Zr₂Ru₃Si₄ is a metal, with no bandgap. The conduction band of Lu₂SiO₅ lies approximately 6.6 eV above its valence band.